Reported measurements

BaFeO3 (Pm-3m, polycrystal): Lowest In content studied at which air-sintered, oxygen-deficient BaFe1-xInxO3-δ is single-phase cubic perovskite at room temperature (10, 15 and 20% In are cubic; 5% is rhombohedral) | measured | value 10 % of Fe replaced by In